LaGaO3 is a wide-gap material whose band gap is about 4.4 eV. (Al0.11Ga0.89)2O3 is a wide-gap material. Its band gap is 4.88 eV. The valence and conduction bands of HgGa2S4 are separated by approximately 2.84 eV. CuGa0.25In0.75Se2 is a semiconductor whose band gap is around 1.13 eV.